Mo₃Tc is a metal, with no bandgap. Tb is metallic, so its bandgap is 0 eV. Tb₂O₃ possesses a bandgap of about 3.8 eV. For TbMo₆Se₈, the bandgap is zero. The bandgap in TbO₂ amounts to 2.0 eV. KTbSe₄ is a semiconductor. Its bandgap is 1.65 eV. The bandgap of TbV₂BiO₈ is 2.62 eV. With a bandgap of about 1.62 eV, RbTb₂CuSe₄ is a semiconductor. TbB₁₂ is a metal (Eg = 0 eV). What is the bandgap of TaIrGe? It is 1.64 eV.